| compound | bulk modulus [GPa], experimental |
|---|---|
| ZrC0.94 (Fm-3m, 300 K) | 223 |
| CaZrF6 (Fm-3m, 300 K) | 37 |
| NiF2 (P42/mnm) | 120 |
| CaTe (Fm-3m) | 42 |
| CeRhAs (Pnma, powder, 250 K) | 70 |
| Cr2AlC (P63/mmc, powder) | 165 |
| Pt (Fm-3m, 0 K) | 288 |
| Yb2Si2O7 (C2/m) | 141 |
| Cd2Os2O7 (Fd-3m, pyrochlore, 4 K) | 190 |
| Na2IrO3 (C2/m) | 101 |
| Sb (R-3m, 298 K) | 40 |
| Ni2MnGa (Fm-3m) | 133 |